When Ba(FeAs)2 (I4/mmm, along c, 295 K) is measured, the resistivity is 910 μΩ cm. Researchers measured Ti4Co2O (Fd-3m, 300 K) and found that its resistivity is 66 μΩ cm. When CeSn3 (Pm-3m, 300 K) is measured, the resistivity is 35 μΩ cm. Researchers measured TaTe2 (C2/m, along b, 300 K) and found that its resistivity is 208 μΩ cm.